Ca2Si5N8
Band gap: 4.96 eV

praseodymium monosilicide
Band gap: 0 eV

gadolinium oxyorthosilicate (Gd2SiO5)
Band gap: 5.95 eV

CeCo2Si2
Band gap: 0 eV

AgYSiS4
Band gap: 3.18 eV

Co3Si
Band gap: 0 eV

zinc silicon diphosphide
Band gap: 2.1 eV

osmium disilicide
Band gap: 1.4 eV

Y4AlSiNO8
Band gap: 4.56 eV

yttrium disilicide (YSi2)
Band gap: 0 eV